Table 8. Band gap of some solids
Material	E_g (eV)
C₂₀H₆F₁₂N₂S₂	2.91
C₂₂H₂₂N₂O₂S₂	2.73
TiH₂	0
Si₆O₃H₆	2.6
Ni(HO)₂	3.5
H₂	15.0
GdBrH₂	2.66
C₅H₆IN₃O₂	2.53
LiH₃(SeO₃)₂	4.9
RbH	4.91